Table 8. Band-gap energy of some solids
Material	Eg (eV)
Cs2SnCl4.86Br1.14	4.03
BiBr	0.22
BiOBr0.125I0.875	1.75
Rb3Sb2Br9	2.48
Mo6S3Br6	1.64
Cs2SnI3.18Br2.82	1.52